Eg(BaCdGeSe4) = 1.77 eV.

The band gap of ZnCdSe2 is approximately 2.1 eV.

The accepted value for the band gap of CsCdGdSe3 is 2.6 eV.

The band gap in Cd2GaAgS4 amounts to 2.28 eV.

Zn0.97Cd0.03Se is a semiconductor. Its band gap is about 2.66 eV.

The band gap of CdCNi3 is 0 eV, as it is metallic.

Rb2Au2Cd2S4 possesses a band gap of about 2.81 eV.

Ag5Cd8 is a metallic conductor, and has no band gap.

Cd3Mg is metallic, so its band gap is 0 eV.

CdBr2's band gap is 4.5 eV.